For CsZn0.25W1.75O6, $E_g$ = 3.5 eV. OsW2 is a metal ($E_g$ = 0 eV).